Ce₃In is metallic, so its band gap is 0 eV.

InAs0.4Sb0.6 exhibits a band gap of about 0.1 eV.

What is the band gap of LaIn₃? It has none, as it is a metal.

InHg has a band gap of 0 eV. It is a metal.

InSbMoO₆ is a semiconductor. Its band gap is about 2.9 eV.

LiIn(IO₃)₄ has a 4.27 eV band gap.

U₂RhIn₈ is metallic, so its band gap is 0 eV.

In0.8Ga1.2HgSe4 exhibits a band gap of 1.89 eV.

CuInTe₂'s band gap is 0.95 eV.

E_g(Li₃InP₂) = 1.99 eV.